Pb2BO3Br is a wide-gap material. Its band gap is 3.33 eV. Yttrium oxide fluoride's band gap is approximately 7.2 eV. For samaria (Sm2O3), E_g = 5.0 eV. It takes around 3.8 eV to lift an electron across the band gap of Ba3(VO4)2.